NaSbTe2 is known to have a band gap of around 0.47 eV. Cs2Cd3Te4 is a semiconductor with a band gap of 2.45 eV.